LaFe0.5Mo0.5O3 and CaLa2Ti3O10 have forbidden gaps of 2.03 and 3.4 eV, respectively.

What is the forbidden gap of CdLa2S4? It is 2.6 eV.

LaGa2 is a metallic conductor, and has no forbidden gap.